CoSb3 possesses a band gap of approximately 0.23 eV. How wide is the band gap in La2CoIrO6? It's approximately 0.26 eV.